H4Pb3C4Br4O4 is a wide-gap material whose band gap is about 3.71 eV.

WC is a metal, with no band gap.

For Cr7C3, the band gap is zero.

For MoC0.5, the band gap is zero.

Ti3GeC2 is a metallic conductor, and has no band gap.

Take the band gap of C6H6 to be approximately 8.0 eV.

KSrCO3F is an insulator. Its band gap is around 6.36 eV.

What is the band gap of Y2C2Cl2? It has none, as it is a metal.

Nb2AsC is metallic, so its band gap is 0 eV.

Pu2C3 is a metal, with no band gap.